compound	value (experimental) [1]
FePt (P4/mmm, polycrystal, 295 K): Axial ratio c/a of L10 FePt (four-atom fcc-like cell) at its maximum under pressure, at 22.8 GPa and room temperature; it rises from 0.9662 at 0.1 GPa and falls back to 0.964 by 37.6 GPa	0.9717
Rb (Im-3m, 295 K): Thermodynamic Grüneisen parameter of solid rubidium at 295 K in the zero-pressure limit, deduced from compression isotherms measured up to 20 kbar	1.26
PdTe2 (P-3m1, powder, trigonal layered CdI2-type, 300 K): B0' from Birch-Murnaghan fit, first run	6.7
BN (F-43m, zinc blende, 295 K): B0' from Vinet fit to measured P-V data, H2005 ruby scale	3.62